Table 2. Forbidden gap of some solids
Material	E_g (eV)
CuAlTe2	2.06
MnZnTe2	2.0
Bi2Te2Se	0.3
Hg3Te2Cl2	2.63
TlInTe2	0.86
Cd0.245Hg0.755Te	0.14
Pd1.5Te2	0
CsBi4Te6	0.1
Sb2Se1.5Te1.5	0.09
CuGaSe0.75Te1.25	1.44